The forbidden gap in dithallium tritelluride (Tl₂Te₃) amounts to around 0.7 eV. The accepted value for the forbidden gap of Bi0.3Sb1.7Te3 is 0.2 eV. The forbidden gap of ThTc₂ is 0 eV, as it is metallic. Mo0.5Tc0.5 has a forbidden gap of 0 eV. It is a metal. The forbidden gap of technetium is 0 eV, as it is metallic. Tc₃Mo is a metallic conductor, and has no forbidden gap.